NiMn is metallic, so its band gap is 0 eV. $E_g$(TmNiSb) = 0.26 eV. UAl3Ni2 has a band gap of 0 eV. It is a metal. YSi3Ni has no band gap: it is a metal. La2MnNiO6 has a 1.4 eV band gap. V3Ni is metallic, so its band gap is 0 eV.